It takes 4.33 eV to lift an electron across the band gap of Cs₃ZnI₅.

BiI exhibits a band gap of around 0.14 eV.

How wide is the band gap in KIO₃? It's 4.02 eV.

TeI (α) has a 1.32 eV band gap.

Consider TlPb2Br0.5I4.5, which has a band gap of about 2.39 eV.

It takes 2.14 eV to lift an electron across the band gap of TlSn₂I₅.